La2CuSbS5 has a band gap of about 2.06 eV. Another example is Ag5SbS4, with a band gap of around 1.6 eV. The band gap in Pb5Sb4S11 amounts to 1.32 eV. For Cu3SbSe4, the band gap is 0.31 eV.